Ge5La is a metallic conductor, and has no band gap. Take the band gap of Nd4(GeS4)3 to be 2.62 eV. La2NiGe3 has no band gap: it is a metal. The band gap is 2.5 eV in Ba3GeTeS4, against 1.59 eV in Cu6GeWSe8. V2GeC is a metal, with no band gap. Mg2Ge0.6Si0.4 possesses a band gap of 0.75 eV. With a band gap of approximately 2.36 eV, Cu0.65Ga0.615Ge0.375S2 is a semiconductor. What is the band gap of Cu2EuGeS4? It is 2.32 eV. For Cu2GeS1.2Se1.8, the band gap is 1.26 eV.